Laboratory data

compound	unit cell (experimental)
U2CoH16O8F10 (P21/c, 294 K)	9.38 Å³ per atom
ThTe (Pm-3m)	a = 3.838 Å, 28.27 Å³ per atom
VOPO4 (Cc, powder, epsilon, monoclinic)	a = 7.266 Å, b = 6.891 Å, c = 7.263 Å
Ta0.4Hf0.6 (Im-3m)	a = 3.459 Å
KCl (Fm-3m)	a = 6.293 Å, 31.15 Å³ per atom
Al3Fe2Si (Fd-3m)	a = 10.806 Å
PH3O4 (P212121, 295 K)	a = 4.649 Å, b = 8.558 Å, c = 14.508 Å, 9.02 Å³ per atom
TiFeH1.94 (Cmmm)	c = 2.835 Å